ZnS
Energy gap: 3.67 eV

CdTm2S4
Energy gap: 2.4 eV

TlBiS2
Energy gap: 0.4 eV

Ba2ZnS3
Energy gap: 3.18 eV